V₃As
Band gap: 0 eV

FeVO₄
Band gap: 2.1 eV

ScV0.3P0.7O4
Band gap: 3.94 eV

VAl₃
Band gap: 0 eV